Take the band gap of NiNb2O6 to be 2.2 eV. Np is a metal, with no band gap. Al2NpPd5 is metallic, so its band gap is 0 eV. LuNiBC is a metal, with no band gap.